The accepted value for the bandgap of Pb19As26S58 is 1.59 eV. PbFe2Te4 has a 0.55 eV bandgap.